Table 6. Band-gap energy of some solids
Material	$E_g$ (eV)
NbPbS₃	0
Tl₃NbS₄	2.58
Nb₂₁S₈	0
Nb0.875Ti0.125	0
La3Ga5.5Nb0.5O14	3.95
KNb₃O₈	3.7
ScNbO₄	4.8
LiNb0.75Ta0.25O3	4.1
Nd	0
NdS	0